Some typical values of the bandgap are 1.3 eV for FePSe3 and 2.26 eV for GaP.